composition & method & ordered moment [μB] \\
\hline
ErCuAl (P-62m, for Er) & experiment & 6.7 \\